{"formula": "ErClO (R-3m, powder, 298 K)", "source": "lab-measured", "formation enthalpy [kJ/mol]": -1000}
{"formula": "FeSi (P213, at 298 K, by metal solution calorimetry)", "source": "lab-measured", "formation enthalpy [kJ/mol]": -78}
{"formula": "CeSn3 (Pm-3m, give or take 0.021, by direct calorimetry)", "source": "lab-measured", "formation enthalpy [kJ/mol]": -234}
{"formula": "KBH4 (Fm-3m, powder, crystalline, 298.15 K)", "source": "lab-measured", "formation enthalpy [kJ/mol]": -229}
{"formula": "Fe4N (Pm-3m, powder, 298 K)", "source": "lab-measured", "formation enthalpy [kJ/mol]": -11}
{"formula": "MgAg (Pm-3m, 273 K)", "source": "lab-measured", "formation enthalpy [kJ/mol]": -37}
{"formula": "LiHg (Pm-3m, 291 K)", "source": "lab-measured", "formation enthalpy [kJ/mol]": -87}
{"formula": "KBrO3 (R3m, 298.15 K)", "source": "lab-measured", "formation enthalpy [kJ/mol]": -360}
{"formula": "MnAs (P63/mmc, powder)", "source": "lab-measured", "formation enthalpy [kJ/mol]": -60}
{"formula": "CsI (Pm-3m, 298 K)", "source": "lab-measured", "formation enthalpy [kJ/mol]": -351}
{"formula": "C5H5Cl3Ti (P21/m)", "source": "lab-measured", "formation enthalpy [kJ/mol]": -610}
{"formula": "Y2Cu2O5 (Pna21, powder, 298.15 K)", "source": "lab-measured", "formation enthalpy [kJ/mol]": -2210}
{"formula": "BaSeO3 (P21/m)", "source": "lab-measured", "formation enthalpy [kJ/mol]": -1040}
{"formula": "Ni2FeGe (Pm-3m)", "source": "lab-measured", "formation enthalpy [kJ/mol]": -103}
{"formula": "NaNO2 (Imm2, at 298 K)", "source": "lab-measured", "formation enthalpy [kJ/mol]": -359}
{"formula": "Ni3Sn4 (C2/m)", "source": "lab-measured", "formation enthalpy [kJ/mol]": -168}
{"formula": "CdF2 (Fm-3m, 298 K)", "source": "lab-measured", "formation enthalpy [kJ/mol]": -700}
{"formula": "Li2C2O4 (P21/c, powder, 298.15 K)", "source": "lab-measured", "formation enthalpy [kJ/mol]": -1380}
{"formula": "CoSb (P63/mmc, powder, 298 K)", "source": "lab-measured", "formation enthalpy [kJ/mol]": -39}
{"formula": "Si3N4 (P63/m, powder, 298.15 K)", "source": "lab-measured", "formation enthalpy [kJ/mol]": -828}
{"formula": "AgNO2 (Imm2, 298.15 K)", "source": "lab-measured", "formation enthalpy [kJ/mol]": -45}
{"formula": "AmH2 (Fm-3m)", "source": "lab-measured", "formation enthalpy [kJ/mol]": -190}
{"formula": "Gd2Fe17 (R-3m, 298 K)", "source": "lab-measured", "formation enthalpy [kJ/mol]": -44}
{"formula": "Bi3Se4 (R-3m, powder, 298 K)", "source": "lab-measured", "formation enthalpy [kJ/mol]": -204}